| Crystal | Band gap (eV) |
|---|---|
| Li0.031Ni0.969O | 3.84 |
| LiCdP | 1.3 |
| BiLi | 0 |
| LiNb0.94Ta0.06O3 | 3.87 |
| Li₂ZnGeS₄ | 4.07 |
| Li₂IrSi₃ | 0 |